Band gap
- Na3BiO4: 2.61 eV
- Sr2CeIrO6: 0.3 eV